Cd2BiVO6
Band-gap energy: 2.78 eV

Cd0.5Ca0.5O
Band-gap energy: 2.83 eV

C2H8CdI2N4S2
Band-gap energy: 3.83 eV

BaCdGeSe4
Band-gap energy: 1.77 eV

Sr2CdGe2OS6
Band-gap energy: 3.13 eV

CdAs2
Band-gap energy: 1.0 eV

Ca2CdTeO6
Band-gap energy: 3.9 eV

Rb2Au2Cd2S4
Band-gap energy: 2.81 eV

CdAl2S4
Band-gap energy: 4.2 eV

Cd2GaAgS4
Band-gap energy: 2.28 eV